HgIn2S4
Band gap: 2.0 eV

Cs2HgGe3S8
Band gap: 3.27 eV